Values from experiment

| formula | unit cell, lab-measured |
|---|---|
| H5C5SNO3 (P21/c, 298 K) | 10.26 Å³ per atom |
| LiH2C2O3 (Cc, 120 K) | 9.27 Å³ per atom |
| Nd2PtGe3 (P6/mmm) | a = 4.246 Å, c = 4.193 Å |
| SrPSe3 (P21/c) | a = 6.963 Å |
| TeH12C4Se2Br4 (P21/c, 100 K) | 15.49 Å³ per atom |
| Cs4PbI6 (R-3c, powder) | a = 14.558 Å, c = 18.3 Å |
| NbB2 (P6/mmm, polycrystal) | a = 3.112 Å, c = 3.255 Å |
| C20H16CuIN6 (C2/c, 293 K) | 10.69 Å³ per atom |
| USn3 (Pm-3m) | a = 4.61 Å, 24.49 Å³ per atom |
| C11H8FNO (P-1, 293 K) | 10.22 Å³ per atom |
| SiO2 (P43212, powder, 303 K) | a = 4.969 Å, c = 6.926 Å |
| Li13P4N10Cl3 (Fm-3m, 298 K) | a = 13.932 Å, 11.27 Å³ per atom |
| ZrFeCl6 (P-31c) | a = 6.284 Å, c = 11.788 Å, 25.20 Å³ per atom |
| Na4UC3O11 (P-1) | 12.68 Å³ per atom |
| B (R-3m) | a = 4.907 Å, c = 12.566 Å |
| RuSe2 (Pa-3, powder, 300 K) | a = 5.942 Å |
| C3H4N2O (P212121, 173 K) | a = 5.102 Å |
| Sr3Fe2Cl2O5 (I4/mmm) | a = 3.942 Å, c = 23.786 Å, 15.40 Å³ per atom |
| InP (F-43m, powder, 300 K) | a = 5.869 Å |
| MnTe (F-43m) | a = 6.337 Å |
| Cs2ReF6 (P-3m1, 100 K) | a = 6.268 Å |
| Mn4N (Pm-3m, powder) | a = 3.865 Å |
| GdFeO3 (Pnma, powder) | b = 7.632 Å |
| Ba2TiS4 (Pnma) | a = 9.056 Å, b = 6.854 Å, c = 12.304 Å, 27.27 Å³ per atom |
| H9C4N2O3 (P21/c, 300 K) | 9.10 Å³ per atom |
| CoSb2O6 (P-31m, powder) | a = 5.132 Å, c = 4.552 Å |
| Na2CrCoF7 (C2/c) | 12.62 Å³ per atom |
| AgPbBrO (P4/nmm) | a = 3.981 Å, c = 11.07 Å |
| Rb2PdBr6 (Fm-3m) | a = 10.02 Å, 27.94 Å³ per atom |
| Lu2CoGa8 (P4/mmm, powder, tetragonal Ho2CoGa8 type) | a = 4.181 Å, c = 10.903 Å |
| CH (P21/c, 120 K) | 8.37 Å³ per atom |
| Nb2F5 (Im-3m) | a = 8.19 Å, 13.08 Å³ per atom |